$E_g$(Cu0.665Ga0.635Ge0.36S2) = 2.28 eV. The valence and conduction bands of Cu1.93Zn0.98Si1.03Se4 are separated by approximately 2.22 eV. Take the band gap of Cu₂GeS₃ to be around 1.59 eV. The conduction band of CuIn₃Se₅ lies about 1.21 eV above its valence band. Going from Rb₄CuSb₂Cl₁₂ to NaCu₂O₂, the band gap rises from 0.9 eV to 2.25 eV.